The band gap of Li4CdGe2S7 is about 3.6 eV.

The band gap of LiAlSe2 (3.6 eV) is narrower than that of Li2SrTa2O7 (3.9 eV).

The band gap of Li2B4O7 is 10.1 eV.

What is the band gap of LiCaAlF6? It is about 12.65 eV.

Li3AlN2 is known to have a band gap of 4.4 eV.